Consider Ba1.8H2.6I, which has a band gap of 3.1 eV. La2IOs2 is metallic, so its band gap is 0 eV. Cs2NaScI6 possesses a band gap of about 3.1 eV. Tl6SI4 has a 2.04 eV band gap. The conduction band of lanthanum oxide iodide (LaOI) lies 4.82 eV above its valence band. The accepted value for the band gap of cesium hexaiodotitanate is approximately 1.02 eV. Another example is BiOBr0.875I0.125, with a band gap of around 2.0 eV. The conduction band of cesium hexaiodotellurate (Cs2TeI6) lies 1.5 eV above its valence band. For Cs3ZnI5, the band gap is 4.33 eV. Another example is potassium iodide (KI), with a band gap of around 6.2 eV.